Reported measurements

[experimental] Ta0.95Zr0.05 (Im-3m, calorimetric): Debye temperature = 263 K
[experimental] Ta (Im-3m): Debye temperature = 240 K
[experimental] IrGe4 (P3121, calorimetric): Debye temperature = 357.8 K
[experimental] LuB2Ru (Pnma, from the low-temperature heat capacity): Debye temperature = 487 K